CuH₃C₄IN
Band gap: 2.28 eV

Zn0.9Ga0.1N0.1O0.9
Band gap: 2.82 eV